The gap of Ca₂Si is 0.9 eV.

How wide is the gap in Ca₂CuO₃? It's around 1.7 eV.

CaC₆ has no gap: it is a metal.

Take the gap of Ca6Sb0.94Bi1.06N2 to be 1.1 eV.